Holmium chromite (HoCrO3) is a wide-gap material with a band gap of 3.29 eV. The band gap in CsZnHoTe3 amounts to 2.12 eV. Cu2HgSnSe4 has a band gap of about 0.17 eV. Consider mercury chromium sulfide, which has a band gap of 1.4 eV. Eg(Li2HgGeSe4) = 2.27 eV. CsHgBr3 possesses a band gap of approximately 3.0 eV. With a band gap of 0.2 eV, KHgSb is a narrow-gap material. K2Hg3Sn2S8 possesses a band gap of 2.4 eV. Hg7InS6Cl5 possesses a band gap of around 2.54 eV. Mercuric sulfide has a 2.0 eV band gap.